Bandgap
- IrOsY: 0 eV
- Y₂Ir₂O₇: 0.4 eV
- YSi₃Ni: 0 eV
- CsCdYSe₃: 2.54 eV
- Y₂Ti₂O₅S₂: 1.9 eV
- Os₂Y: 0 eV